Laboratory data

## CuI (F-43m, powder)
Measured results
bulk modulus: 36.6 GPa

## LaCoO3 (R-3c, powder)
Measured results
bulk modulus: 150 GPa

## MgSiO3 (R-3, ilmenite)
Measured results
bulk modulus: 212 GPa

## Mn3Ge (P63/mmc, hexagonal kagome, antiferromagnetic, 300 K)
Measured results
bulk modulus: 65.9 GPa

## CaGeO3 (Pnma, orthorhombic perovskite)
Measured results
bulk modulus: 194 GPa

## MgSiO3 (Pnma, orthorhombic perovskite (Pbnm), 300 K)
Measured results
bulk modulus: 253 GPa

## PdSn4 (Ccce, powder)
Measured results
bulk modulus: 89 GPa

## ZnWO4 (P2/c, powder, wolframite)
Measured results
bulk modulus: 145 GPa